Laboratory data

- MgO (Fm-3m, powder): Pd-O nearest-neighbour distance (±0.03 Å, coordination number 5.3) around isolated Pd cations in subsurface Mg sites of MgO, 0.095 wt% Pd, calcined in air at 700 °C: value (measured) 2.04 Å
- InN (P63mc, film): Y on In sites lengthens the c lattice constant of wurtzite In1-xYxN linearly with x (measured for x = 0 to 0.094). The value is the x = 1 end of the straight line fitted to the measured c, which fixes the slope; it is an extrapolation, not the c of a real sample: value (measured) 5.91 Å